Experimental results

## Sr2MgAl3 (P63/mmc, 293 K)
Experimental results
unit cell: a = 6.37 Å, c = 10.14 Å, 29.7 Å³ per atom